The band gap in CaAl2S4 amounts to approximately 4.63 eV. Consider SrAl12O19, which has a band gap of around 7.6 eV. LiAl is a metallic conductor, and has no band gap. The valence and conduction bands of CuAlBr2Cl2 are separated by 4.39 eV. The conduction band of CuAlCl4 lies approximately 4.39 eV above its valence band. For Cu1.1Al0.9Se1.9, the band gap is 2.61 eV. What is the band gap of Ce3Al? It has none, as it is a metal. BaAlBO3F2 is an insulator. Its band gap is approximately 7.52 eV. AlAs possesses a band gap of around 2.16 eV. HfNi2Al is metallic, so its band gap is 0 eV.